Li5GaSe4
Gap: 3.2 eV

Fe1.4Ga0.6O3
Gap: 2.46 eV

GaP
Gap: 2.26 eV

TlGaSnSe4
Gap: 1.95 eV

GaF3
Gap: 9.8 eV

Ga0.5In0.5As
Gap: 0.72 eV

Ga4SnSe7
Gap: 2.55 eV

Gd4GaSbS9
Gap: 2.41 eV

CuGa0.95In0.05Se2
Gap: 1.65 eV

MgGa2Se4 (I-4)
Gap: 2.96 eV